The accepted value for the band gap of Na0.75Cu0.25In5S8 is 1.85 eV.

NaV2O5 is known to have a band gap of about 0.9 eV.

NaCu5S3 possesses a band gap of 0.49 eV.

Na2ZnSnS4 possesses a band gap of 3.1 eV.

The band gap in sodium manganese orthophosphate amounts to 5.18 eV.

For Na(FeSb3)4, the band gap is zero.

Take the band gap of NaSbTe2 to be around 0.47 eV.

Consider Cs2NaScI6, which has a band gap of around 3.1 eV.

What is the band gap of NaB3P2S10? It is 3.42 eV.

With a band gap of 0.42 eV, sodium iridate is a narrow-gap material.